Band gap
- La4FeSb2S10: 1.0 eV
- ZrIrSb: 1.9 eV
- Sr3.00N0.92O0.060Sb1.00: 1.15 eV
- Ce4Sb3: 0 eV
- NaSb3F10: 5.0 eV
- Mg(SbO3)2: 4.05 eV
- Sb2Te3: 0.3 eV
- Mg3Sb1.1Bi0.9: 0.24 eV
- Rb3Sb: 1.0 eV
- Ca3AlSb3: 0.65 eV